[measured] MoS2 (P63/mmc, monolayer, hexagonal monolayer, 300 K): work function = 4.2 eV